Take the bandgap of C₄H₁₉Cs₁₉Hg₇N₄Se₁₉ to be around 2.1 eV.

Another example is calcium tantalum oxynitride, with a bandgap of 2.4 eV.

The valence and conduction bands of Mg₂PN₃ are separated by 5.0 eV.

The bandgap of BaMg₃SiN₄ is about 4.0 eV.

It takes approximately 1.55 eV to lift an electron across the bandgap of tricalcium dinitride (Ca₃N₂).

The bandgap of trimagnesium dinitride (Mg₃N₂) is about 2.8 eV.

Lithium gallium nitride (Li₃GaN₂) is a wide-gap material whose bandgap is 4.15 eV.

Calcium magnesium nitride exhibits a bandgap of 3.2 eV.

C₂₄H₆₆N₆O₃Bi₃I₁₇ is a semiconductor whose bandgap is 1.59 eV.

Dibarium nitride has a bandgap of 0 eV. It is a metal.